Measured properties

According to lab measurements, Eu2Cd2As3 (C2/m) has a unit cell of a = 16.402 Å, b = 4.445 Å, c = 12.311 Å.
In the laboratory, SnPt (P63/mmc) shows a unit cell of a = 4.108 Å, c = 5.45 Å, 19.91 Å³ per atom.
According to lab measurements, C7H5N2 (P-1, 296 K) has a unit cell of 9.92 Å³ per atom.
In the laboratory, Nb0.952B2 (P6/mmm, 295 K) shows a unit cell of a = 3.11 Å, c = 3.282 Å.